composition, source, unit cell
"Mn3Fe2Si3 (P63/mcm, powder, 300 K)", experimental, "a = 6.863 Å, c = 4.763 Å"